VSi2 (P6422) | measured | bulk modulus 167.2 GPa
RhN2 (Pnnm) | measured | bulk modulus 235 GPa
CaCO3 (R-3c, powder, calcite I, 300 K) | measured | bulk modulus 69.5 GPa
CeS (Fm-3m) | measured | bulk modulus 82 GPa
Mg3Al2(SiO4)3 (Ia-3d) | measured | bulk modulus 169.3 GPa
LaVO4 (P21/c) | measured | bulk modulus 99 GPa
YbFe2Ge2 (I4/mmm, powder, 295 K) | measured | bulk modulus 161 GPa
CaF2 (Fm-3m, fluorite) | measured | bulk modulus 82 GPa
NpSe (Fm-3m) | measured | bulk modulus 60 GPa
Nd2Sn2O7 (Fd-3m, powder) | measured | bulk modulus 199.2 GPa
Mg0.962Al0.098Si0.94O2.989 (Pnma, doped, orthorhombic distorted perovskite, 300 K) | measured | bulk modulus 249 GPa
Nb0.69Mo0.31 (Im-3m, 298 K) | measured | bulk modulus 194.5 GPa
BeAl2O4 (Pnma) | measured | bulk modulus 242 GPa
NaCdZn2F7 (Fd-3m) | measured | bulk modulus 83 GPa
Bi0.2Sb1.8Te3 (R-3m) | measured | bulk modulus 29.1 GPa
CaV2O6 (C2/m, powder) | measured | bulk modulus 49.1 GPa
H2O (I41/amd, powder, 93 K) | measured | bulk modulus 18.5 GPa
FeGe (P213, powder, cubic B20, 230 K) | measured | bulk modulus 135 GPa
Ni (Fm-3m) | measured | bulk modulus 186 GPa
Fe3O4 (Fd-3m, cubic inverse spinel, 300 K) | measured | bulk modulus 184 GPa
OsB2 (Pmmn) | measured | bulk modulus 343 GPa
NiO (Fm-3m, powder, low-pressure distorted rock salt, 295 K) | measured | bulk modulus 192 GPa
NbN (Fm-3m) | measured | bulk modulus 348 GPa
Ti5Si3 (P63/mcm) | measured | bulk modulus 140 GPa